Experiments find that TePt (P63/mmc) has a unit cell of a = 4.111 Å, c = 5.446 Å, 19.93 Å³ per atom.
Experiments find that Cs3As (P63cm, 293 K) has a unit cell of a = 10.783 Å, c = 11.147 Å, 46.77 Å³ per atom.
Experiment gives Pr2P3Au (Pnma) a unit cell of a = 7.709 Å, b = 4.188 Å, c = 16.056 Å, 21.60 Å³ per atom.
Experiment gives C2H6O3N2 (C2/c, 273 K) a unit cell of 8.91 Å³ per atom.
Experiments find that NaH2N (Fddd) has a unit cell of a = 8.061 Å, b = 8.949 Å, c = 10.456 Å, 11.79 Å³ per atom.
Experiment gives K4Li2TiGe4O13 (P4nc, 293 K) a unit cell of a = 11.598 Å, c = 5.18 Å, 14.52 Å³ per atom.
Experiment gives SbIF5 (P21/c) a unit cell of 19.86 Å³ per atom.
Experiment gives Na2AgSb (Cmcm) a unit cell of a = 9.29 Å.
Experiment gives Sm2SiTeO4 (P21/c) a unit cell of 16.62 Å³ per atom.
Experiments find that Sc0.75Y0.25Al3 (Pm-3m) has a unit cell of a = 4.138 Å.
Experiments find that PBr3O (Pnma) has a unit cell of a = 9.467 Å, b = 9.938 Å, c = 6.192 Å, 29.13 Å³ per atom.
Experiments find that V2Ni2.79Co0.21O8 (Cmce, 15 K) has a unit cell of a = 5.933 Å, b = 11.388 Å, c = 8.232 Å.
Experiments find that UPt3 (P63/mmc, 300 K) has a unit cell of a = 5.752 Å, c = 4.897 Å.
Experiments find that CeZnSbO (P4/nmm, powder, 293 K) has a unit cell of a = 4.199 Å.
Experiment gives Cs2SnBr3.32Cl2.68 (Fm-3m) a unit cell of a = 10.653 Å.
Experiments find that Pr2P2AuO (C2/m, 293 K) has a unit cell of a = 15.036 Å, b = 4.228 Å, c = 9.93 Å.